HgIn2S4 is known to have a gap of 2.0 eV.

Mg(ScS2)2 is a semiconductor. Its gap is around 3.0 eV.

Ag2SO3 has a 3.31 eV gap.

Consider NaSn0.5Mn0.5S2, which has a gap of around 0.7 eV.